Hafnium is a metallic conductor, and has no bandgap.

Hf0.3Ti0.7Se2 is a narrow-gap material with a bandgap of about 0.1 eV.